The band gap in Li0.8Zn0.2Ge1.8Ga0.2N3 amounts to around 3.54 eV. With a band gap of 3.98 eV, Ga1.4In0.6O3 is a wide-gap material. Gallium fluoride (GaF₃) possesses a band gap of approximately 9.8 eV. UCoGa₅ is a metal, with no band gap. BGGS exhibits a band gap of 3.26 eV. The band gap in CuAl0.75Ga0.25O2 amounts to around 3.17 eV.